Laboratory data

formula	unit cell (lab-measured)
HoTe (Fm-3m)	a = 6.07 Å, 28.0 Å³ per atom
AgSbS2 (C2)	23.0 Å³ per atom
AmI3O9 (P21/c, 203 K)	15.4 Å³ per atom
SiO2 (P3221)	a = 4.98 Å, c = 5.46 Å, 13.0 Å³ per atom
Ba0.995Ce0.005TiO3 (P4mm, doped, tetragonal perovskite, 296 K)	a = 4 Å
CaSn2Rh (Cmcm)	a = 4.34 Å, b = 10.82 Å, c = 7.49 Å
Sc3AlN (Pm-3m, film)	a = 4.4 Å
K2AgI3 (Pnma)	a = 9.98 Å, b = 4.74 Å, c = 19.52 Å, 38.5 Å³ per atom